Laboratory data

By experiment, one obtains for GaPO4 (P3121) an elastic constant C66 of 23 GPa.
By experiment, one obtains for AlPO4 (P3121) an elastic constant C66 of 28 GPa.
By experiment, one obtains for MoSi2 (I4/mmm) an elastic constant C66 of 194 GPa.
By experiment, one obtains for URu2Si2 (I4/mmm, 4.2 K) an elastic constant C66 of 126 GPa.